Laboratory data

| composition | unit cell, lab-measured |
|---|---|
| NaB6H30C6IN12 (R-3) | a = 11.221 Å, c = 16.535 Å, 10.73 Å³ per atom |
| KAlSiO4 (P31c) | a = 5.157 Å, c = 8.706 Å, 14.32 Å³ per atom |
| C3H5NBr (P-1, 100 K) | 10.66 Å³ per atom |
| Ti2SC (P63/mmc, ceramic, hexagonal 211 MAX phase) | a = 3.204 Å, c = 11.211 Å |
| CoH8I2O10 (P21/c) | 10.94 Å³ per atom |
| Eu2BBrN2 (R-3m) | a = 4.073 Å, c = 26.589 Å |
| LaCN2Cl (P21/m) | 15.92 Å³ per atom |
| Cs2Ga2Se5 (C2/c, powder, 293 K) | a = 15.468 Å |
| Y2Cu2O5 (Pna21) | a = 10.796 Å, b = 3.494 Å, c = 12.455 Å, 13.05 Å³ per atom |
| Al1.08Pd4.92 (Fm-3m) | a = 3.868 Å |
| H7C2SN3 (P21/c, 100 K) | 9.58 Å³ per atom |
| GaP3H12C2N2O11 (Cc, 293 K) | 9.26 Å³ per atom |
| Dy2S2O (Pnma) | a = 15.427 Å, b = 3.801 Å, c = 6.745 Å, 19.77 Å³ per atom |
| DyTiSi (P4/nmm, powder) | c = 7.545 Å |
| Fe2C2N3F5 (Imma, 296 K) | a = 7.491 Å, b = 9.158 Å, c = 9.461 Å, 13.52 Å³ per atom |
| NaAuF4 (I4/mcm) | a = 5.64 Å, c = 10.49 Å, 13.90 Å³ per atom |